Laboratory data

YFe4Cu3O12 (Im-3, 300 K) | measured | unit cell a = 7.308 Å, 9.76 Å³ per atom
Co0.37Pt0.63 (Fm-3m) | measured | unit cell a = 3.803 Å
SiO2 (P42/mnm) | measured | unit cell a = 4.18 Å, c = 2.667 Å, 7.77 Å³ per atom
Sr2ScNbO6 (P21/c, powder) | measured | unit cell a = 5.697 Å, b = 5.696 Å
ScZn12 (I4/mmm) | measured | unit cell a = 8.814 Å, c = 5.14 Å, 15.36 Å³ per atom
CoAsS (Pca21) | measured | unit cell a = 5.583 Å, b = 5.589 Å, c = 5.581 Å, 14.51 Å³ per atom
KGdS2 (R-3m) | measured | unit cell c = 21.901 Å
C5H6O4N2 (P212121, 173 K) | measured | unit cell a = 7.615 Å, b = 8.559 Å, c = 9.341 Å, 8.95 Å³ per atom
La2Co2Se2O3 (I4/mmm, 10 K) | measured | unit cell a = 4.052 Å, c = 18.344 Å, 16.73 Å³ per atom
NiH16C2N10O2 (P21/c, 293 K) | measured | unit cell 7.59 Å³ per atom
NbS2 (P63/mmc) | measured | unit cell a = 3.33 Å, c = 11.95 Å
SrFe0.8Co0.2O3 (Pm-3m, 295 K) | measured | unit cell a = 3.848 Å